Band-gap energy
- NaTePO5: 3.83 eV
- Sb1.97Cr0.03Te3: 0.17 eV
- dibismuth tritelluride (Bi2Te3): 0.15 eV
- Zn3V2TeO10: 2.96 eV
- PbTe0.6Se0.35S0.05: 0.31 eV
- Tl2TeI6: 1.47 eV
- ZnS0.5Te0.5: 2.36 eV
- BiPdTe: 0 eV
- silver bismuth telluride: 0.3 eV
- copper indium ditelluride: 0.95 eV